Tl₃PS₄ is a semiconductor. Its band gap is about 2.2 eV. YFe₄P₁₂ has no band gap: it is a metal. Cs₅P₅Se₁₂ is a semiconductor whose band gap is approximately 2.17 eV. As0.19P0.81 (Eg = 0.2 eV) is a narrow-gap material. Take the band gap of Rb₄Pb(PSe₄)₂ to be 2.22 eV. How wide is the band gap in Rb₂MnP₂Se₆? It's 2.41 eV. For Eu₃In₂P₄, the band gap is 0.5 eV. As0.7P0.3 exhibits a band gap of 0.28 eV. Mg₂PN₃ has a wider band gap (5.0 eV) than Cu₆PS₅Br (2.2 eV).